Li0.02Mg0.99Zr0.99N2 is a semiconductor whose gap is around 2.0 eV.

Another example is LiMgVO4, with a gap of about 3.43 eV.